Table 8. Energy gap of some solids
Material	Eg (eV)
chromium sesquioxide (Cr2O3)	3.4
trichromium dicarbide	0
CrFeO3	1.67
manganese chromite (MnCr2O4)	2.5
Cs2Cr3As3	0
lanthanum chromium triantimonide (LaCrSb3)	0
chromium antimony triselenide	0.7
Cr3Ge	0
chromium disilicide (CrSi2)	0.35
chromium trioxide (CrO3)	2.0